Task: give the experimental result for PbSe (Fm-3m, longitudinal).
Answer: hole mass 0.068 m_e

Task: give the experimental result for CdAs2 (I4122, along c).
Answer: hole mass 0.094 m_e